Table 2. Gap of some solids
Material	E_g (eV)
Ca3SiO	0.87
CaSnN2	2.3
SrCaTa2(NO2)2	2.35
dicalcium cuprate	1.7